Laboratory data

compound	value (experimental) [J/(kg K)]
Mn3GaN (Pm-3m): Size of the total entropy change at the magnetic phase transition of Mn3GaN with 10% of the Ga replaced by Fe (down from 9.2 J/(kg K) at 5% Fe)	4.7